Table 8. Band gap of some solids
Material	E_g (eV)
Cs2SnCl2.57Br3.43	3.51
BiBr0.5I0.5	0.1
Cs2NaLa0.995Ce0.005Br6	5.95
GdBrH2	2.66
CsPbBr1.2Cl1.8	2.65
MgBr2	8.2